Laboratory data

La2Sn2O7 (Fd-3m, polycrystal): Solubility limit of Ti in pyrochlore La2Sn2O7 fired at 1673 K, as the approximate percentage of Sn sites taken by Ti (La2Sn2-xTixO7; Ti replaces Sn at random, not La). Further Ti goes into a second, La2Ti2O7-type layered perovskite phase | lab-measured | value 7 % of Sn sites